Ca₂CdAs₂
Gap: 1.0 eV

Na₂Ca₂(CO₃)₃
Gap: 6.05 eV